Bandgap
- bismuth(III) oxybromide: 2.75 eV
- stannic oxide: 3.6 eV
- FeZnMo3O8: 1.2 eV
- samarium sesquioxide (Sm2O3): 5.0 eV